With a band gap of 4.5 eV, Ca₂InSbO₆ is a wide-gap material.

The valence and conduction bands of potassium calcium niobate are separated by about 3.5 eV.

CaV₂O₄ is characterized by a band gap of 0.07 eV.

Calcium pyroantimonate (E_g = 4.02 eV) is a wide-gap material.